composition & method & shear modulus [GPa] \\
\hline
KCoF3 (Pm-3m) & experiment & 36.9 \\
Sc2O3 (Ia-3, on a polycrystal) & experiment & 90.5 \\
BP (F-43m, polycrystal) & experiment & 157 \\
AlNi (Pm-3m) & experiment & 70 \\
LiF (Fm-3m, 298 K) & experiment & 49.1 \\
YS (Fm-3m, from the elastic constants, on a single crystal) & experiment & 48.9 \\
AlHO2 (Pmn21) & experiment & 145.2 \\
Mg2SiO4 (Pnma) & experiment & 81.7 \\
FeCoNi (Fm-3m) & experiment & 65 \\
CuO (C2/c, polycrystal) & experiment & 47 \\
Sc (P63/mmc) & experiment & 29.1 \\
NiO (R-3m, 298 K) & experiment & 90.77 \\
Mg2Ge (Fm-3m) & experiment & 46.9 \\
Na (Im-3m, 295 K) & experiment & 1.7 \\
Fe (Im-3m) & experiment & 82.19 \\
Mg2Sn (Fm-3m) & experiment & 34.2 \\
FeSiO3 (Pbca, 295 K) & experiment & 52 \\
Si3N4 (Fd-3m, ceramic, cubic spinel (gamma)) & experiment & 247.5 \\
LuPO4 (I41/amd) & experiment & 73.3 \\
PbTe (Fm-3m) & experiment & 23.1 \\
TiC0.98 (Fm-3m, 300 K) & experiment & 184 \\
CaSnO3 (Pnma, powder) & experiment & 89.3 \\
Co (P63/mmc) & experiment & 76.8 \\
NbN (Fm-3m) & experiment & 152 \\
Ti1.015Mo3.93C0.055 (Im-3m, 295 K) & experiment & 90.2 \\
Lu (P63/mmc) & experiment & 27.2 \\
Li (Im-3m) & experiment & 2.83 \\
PbS (Fm-3m) & experiment & 27.9 \\
InP (F-43m) & experiment & 34.3 \\
SnTe (Fm-3m) & experiment & 20.8 \\
Ti3AlC (Pm-3m, powder) & experiment & 83.4 \\
Mg(HO)2 (P-3m1) & experiment & 35.8 \\